What is the band gap of CaAuIn2? It has none, as it is a metal. Calcium pyrophosphate is known to have a band gap of around 8.3 eV. The band gap of Ca3Ge13Rh4 is 0 eV, as it is metallic. CaHg3 has no band gap: it is a metal. What is the band gap of Ca2CdP2? It is 1.98 eV. CaPd2As2 is a metal, with no band gap.